The conduction band of calcium magnesium silicide (CaMgSi) lies 0.26 eV above its valence band.

The gap of LiMgP is around 2.43 eV.

Strontium magnesium disilicate has a 7.0 eV gap.

With a gap of 4.96 eV, Mg3Pb3TeP2O14 is a wide-gap material.

K2Mg0.5Zn2.5Se4 is characterized by a gap of 3.06 eV.

Magnesium silicon arsenide is a semiconductor whose gap is 1.83 eV.